What is the band gap of Ge7Ir3? It has none, as it is a metal.

The conduction band of NaGe3P3 lies around 2.06 eV above its valence band.

The accepted value for the band gap of K4GeP4S12 is about 3.0 eV.

The band gap of LiPd2Ge is 0 eV, as it is metallic.

Germanium diarsenide (GeAs2) is a semiconductor with a band gap of 1.06 eV.

The band gap is 3.25 eV in Na2ZnGe2S6, against 3.0 eV in Ba3GeS5.

Tl2GeS3 is a semiconductor with a band gap of approximately 2.3 eV.

CeRhGe3 is a metal (E_g = 0 eV).

Li0.1Zn0.9Ge1.1Ga0.9N3 is a wide-gap material whose band gap is around 3.1 eV.